Reported measurements

composition	Néel temperature (experimental) [K]
Ho5(In2Ni)2 (Pbam, of the Ho moments, for Ho)	31
RbMnF3 (Pm-3m)	83.5